Another example is NbCu3Se4, with a band gap of approximately 2.14 eV.

What is the band gap of Nb3P? It has none, as it is a metal.

Nb has no band gap: it is a metal.

$E_g$(SrBi2Nb2O9) = 3.43 eV.

The conduction band of Nb2O5 lies 3.4 eV above its valence band.

Nb0.875Ti0.125 has no band gap: it is a metal.

K3Li2Nb5O15 ($E_g$ = 3.2 eV) is a wide-gap material.

What is the band gap of Nb3Be? It has none, as it is a metal.

Nb2SnC is metallic, so its band gap is 0 eV.

Nb3Cl8 possesses a band gap of about 1.12 eV.